Table 6. Band gap of some solids
Material	E_g (eV)
CaLa2Ti3O10	3.4
calcium selenide (CaSe)	3.85
calcium orthovanadate	3.55
CaZn2N2	1.9
ScCuCa0.01O2	3.91
CaHg3	0